Gap
- AgTe₃: 0 eV
- Al₂Ag₂Bi₂S₃Cl₈: 2.2 eV